Table 1. Band gap of some solids
Material	Eg (eV)
As2O3	4.0
Ca2P2O7	8.3
CuSeO3	3.9
SnB2O3F2	5.1
Bi2Ti4O11	3.24
In2O3(ZnO)3	2.6
Ba2InO3F	4.28
Ba2Cd(BO2)6	4.59
Sr2CoGe2S6O	2.77
La2Ti2O7	3.8